The bandgap is 2.16 eV for Ba₄Ga₄SnSe₁₂, 2.39 eV for KAgPSe₃, 0.88 eV for Cu₃AsSe₄ (I-42m), 1.75 eV for La₃Se₄Cl, 2.2 eV for KSmGeSe₄, 0 eV for YbMo₆Se₈, 1.56 eV for BaHgSe₂, 0.33 eV for Tb₄Ti(SeO)₄, 2.67 eV for CdGa₂S₂Se₂ and 1.75 eV for RbHgSbSe₃.